NbB2
Band gap: 0 eV

Ba0.5Sr0.5Nb2O6
Band gap: 3.4 eV

PtNb
Band gap: 0 eV

Nb0.1Ti0.9
Band gap: 0 eV

NbBr5
Band gap: 2.0 eV

Nb3Ir
Band gap: 0 eV

NbRe
Band gap: 0 eV

Ba0.4Sr0.6Nb2O6
Band gap: 3.35 eV

Nb2SnO6
Band gap: 2.3 eV

FeNbO4
Band gap: 2.05 eV